Sr(RuO₃)₂'s band gap is approximately 0.4 eV.

It takes 2.7 eV to lift an electron across the band gap of Sr₂ZnMoO₆.

$E_g$(SrCrO₄) = 2.44 eV.

Sr₂YNbO₆ exhibits a band gap of approximately 3.9 eV.